Take the band gap of Cd0.99Be0.01Te to be 1.53 eV.

Cadmium gallium oxide ($E_g$ = 3.5 eV) is a wide-gap material.